For LaNiO3, the forbidden gap is zero.

Eg(lithium nickel dioxide) = 0.4 eV.

Another example is copper(II) tetracyanonickelate (CuNi(CN)4), with a forbidden gap of around 2.7 eV.

YbNi2 is a metal (Eg = 0 eV).

NbNi2Al has a forbidden gap of 0 eV. It is a metal.

What is the forbidden gap of tantalum nickel sulfide (Ta2NiS5)? It is 0.27 eV.